CsPb2Cl1.77Br3.23 is a wide-gap material whose band gap is about 3.91 eV. CuAlCl4 is a wide-gap material whose band gap is 4.39 eV. For NaCl, the band gap is approximately 8.7 eV. The accepted value for the band gap of PbClF is approximately 5.2 eV. E_g(CsNiCl3) = 3.51 eV. It takes approximately 2.67 eV to lift an electron across the band gap of Cs3Bi2Br6.75Cl2.25.